The forbidden gap of CuTe₂I is about 1.2 eV. Take the forbidden gap of Cu₂Ga₄Te₇ to be approximately 1.04 eV. LaCu₆ is metallic, so its forbidden gap is 0 eV. Cu₂NiSnSe₄ is a semiconductor. Its forbidden gap is around 1.1 eV. The accepted value for the forbidden gap of Cu₂ZnSiTe₄ is 1.47 eV. It takes 2.56 eV to lift an electron across the forbidden gap of Cu₂SiS₃.